Values from experiment

## Ge(BiTe2)2 (R-3m, powder): Fraction of the central Ge (3a) sites occupied by Bi (Bi-on-Ge antisites) in as-grown GeBi2Te4, balanced by Ge on the Bi sites with Ge:Bi held at 1:2; 0 would be the ordered crystal
Measured results
value: 0.491 fraction of Ge sites